Table 1. Band gap of some solids
Material	$E_g$ (eV)
LaMg6Ga6S16	3.0
BGGS (BaGa2GeS6)	3.26
Ba2GaSe4	1.63
Li3GaP2	2.18